Energy gap
- dysprosium orthochromite: 3.28 eV
- caesium iodate: 4.2 eV
- Nd₂SO₂: 4.28 eV
- YTiO₃: 1.0 eV
- ThSO: 2.22 eV
- BiAgOS: 1.5 eV
- BZO: 5.3 eV
- Ho₄O₄Se₃: 1.34 eV
- Ti0.77Ge0.23O2: 3.03 eV
- Sr₂V₂Se₃O₁₃: 2.96 eV